Table 6. Bandgap of some solids
Material	Eg (eV)
Zn0.33Cd0.67Se	1.99
SrZnSnSe4	2.14
Cd0.9482Zn0.0518Te	1.54
Cd0.908Zn0.092Te	1.56